LaFS0.51Se0.49 is a semiconductor whose band gap is 2.35 eV. NaSb3F10 (E_g = 5.0 eV) is a wide-gap material.